Table 3. Gap of some solids
Material	$E_g$ (eV)
Ba3SiSe5	2.58
BaTa2O6	4.1
BaZnBO3F	5.56
LiBaF3	9.8